| compound | Debye temperature [K], experimental |
|---|---|
| KCo2As2 (I4/mmm, ThCr2Si2-type body-centred tetragonal, calorimetric) | 266 |
| La(CuGe)2 (I4/mmm, calorimetric) | 350 |
| V3Sb2 (R-3m, powder, Fe3Sn2-type, rhombohedral, calorimetric) | 237 |
| V (Im-3m) | 399 |
| Sr2CuTe0.5W0.5O6 (I4/m, calorimetric) | 395 |
| Nb3Sn (Pm-3n, A15, calorimetric) | 228 |
| HfTa (Im-3m, calorimetric) | 151.6 |
| Y5Rh6Sn18 (I41/acd, polycrystal, calorimetric) | 200 |
| RhGe (Pnma, ceramic, orthorhombic MnP-type, calorimetric) | 303 |
| LaBiS2O (P4/nmm, polycrystal, calorimetric) | 222.6 |
| LaPt0.88Si1.12 (I41md, tetragonal LaPtSi-type, calorimetric) | 259 |
| LaO (Fm-3m, polycrystal, calorimetric) | 305 |
| Ga (Cmce, calorimetric) | 324.7 |
| Ti0.3217Hf0.3217Ta0.3217Nb0.035 (Im-3m, calorimetric) | 180.6 |
| BaCu2SnS2Se2 (P3221, calorimetric) | 238.1 |
| ZrAs1.4Se0.5 (P4/nmm, PbFCl type (ZrSiS branch), tetragonal, calorimetric) | 345 |
| ThPt2B2C (I4/mmm, calorimetric) | 330 |
| ThO2 (Fm-3m, elastic, 77 K) | 427 |
| Fe2As (P4/nmm, polycrystal, calorimetric) | 296 |
| PdGa5 (I4/mcm, calorimetric) | 304 |
| CeCo3B2 (P6/mmm, calorimetric) | 505 |
| NaCl (Fm-3m, from elastic constants at 4.2 K) | 321 |
| KMgF3 (Pm-3m, elastic, 120 K) | 570 |
| TaPtSi (Pnma, polycrystal, calorimetric) | 318 |